Measured properties

Rb3Sb (P63/mmc, powder) by measurement -> unit cell a = 6.28 Å, c = 11.18 Å
CaC4O7N2H14 (P-1, 293 K) by measurement -> unit cell 9.3 Å³ per atom
Cr1.68Mn0.32GaC (P63/mmc, 295 K) by measurement -> unit cell a = 2.9 Å, c = 12.64 Å
NaFeTe2O6 (Pbca, 293 K) by measurement -> unit cell a = 7.85 Å, b = 13.44 Å, c = 10.45 Å, 13.8 Å³ per atom
CuH8C4SClO (P21/c, 293 K) by measurement -> unit cell 10.7 Å³ per atom
Tm4CdNi (F-43m, powder) by measurement -> unit cell a = 13.31 Å
CuTe2Cl (P21/c) by measurement -> unit cell 27.4 Å³ per atom
C8H9N3O (P-1, 200 K) by measurement -> unit cell 9.6 Å³ per atom
Mo0.6Ta0.4Se2 (R3m, 3-layer polytype) by measurement -> unit cell a = 3.35 Å, c = 19.06 Å
C5H5ON3 (P21/c, 122 K) by measurement -> unit cell 9.7 Å³ per atom
GdB2Ir2 (Fddd) by measurement -> unit cell a = 5.83 Å, b = 9.28 Å, c = 10.77 Å, 14.6 Å³ per atom
LiBeH8CNOF4 (P21/c, 293 K) by measurement -> unit cell 8.8 Å³ per atom
H6C4SN2O (P212121, 293 K) by measurement -> unit cell a = 6.73 Å, b = 9.07 Å, c = 9.81 Å, 10.7 Å³ per atom
AlNi0.71Cu0.29 (Pm-3m) by measurement -> unit cell a = 2.9 Å
Nb0.7Ta0.3Se2 (P63/mmc) by measurement -> unit cell a = 3.44 Å, c = 12.61 Å
LiSrCoF6 (P21/c, powder) by measurement -> unit cell b = 8.76 Å
ThS (Fm-3m) by measurement -> unit cell a = 5.68 Å
LaU2V3O15 (P212121, 296 K) by measurement -> unit cell a = 6.95 Å, b = 7.09 Å, c = 25.75 Å, 15.1 Å³ per atom
CoV2O6 (C2/m, powder, 295 K) by measurement -> unit cell a = 9.25 Å, b = 3.5 Å, c = 6.62 Å
IrS2 (Pnma) by measurement -> unit cell a = 19.79 Å, b = 3.57 Å, c = 5.62 Å, 16.5 Å³ per atom
BaCl2 (Pnma, polycrystal, 295 K) by measurement -> unit cell a = 7.88 Å, b = 4.74 Å, c = 9.44 Å
SrMnGe2O6 (C2/c, monoclinic clinopyroxene, 2 K) by measurement -> unit cell a = 10.36 Å, b = 9.39 Å, c = 5.51 Å
PbC6O9N6H12 (P-1, 110 K) by measurement -> unit cell 9.9 Å³ per atom
Mg5Si16Pt10 (F-43m) by measurement -> unit cell a = 12.57 Å, 16.0 Å³ per atom